Bandgap
- BaPrCuS3: 2.1 eV
- Pr2O3: 3.8 eV